TlTaS3
Band gap: 0.78 eV

Tl2S5
Band gap: 1.5 eV

TlPb2Br0.5I4.5
Band gap: 2.39 eV

Tl2O3
Band gap: 1.4 eV